Some typical values of the band gap are 0 eV for RuBe2, 0 eV for RuBi3, 0 eV for LaRuSi3 and 0.08 eV for CeRu4P12.